Cd(SbO3)2
Band-gap energy: 3.48 eV

C4H4N6O5
Band-gap energy: 2.45 eV